Mo5Si3
Band-gap energy: 0 eV

BaSiN2
Band-gap energy: 4.1 eV

Fe2SiSe4
Band-gap energy: 0.66 eV

VSi2
Band-gap energy: 0 eV

Ce5Si3
Band-gap energy: 0 eV

Ni2Si
Band-gap energy: 0 eV

SiC (α)
Band-gap energy: 3.0 eV

Mn4Si7
Band-gap energy: 0.6 eV

CdSiP2
Band-gap energy: 2.2 eV

SrSi6N8
Band-gap energy: 3.6 eV